Sr0.97La0.03TiO3 is characterized by a bandgap of 3.12 eV. Ti0.25Zr0.75 has no bandgap: it is a metal.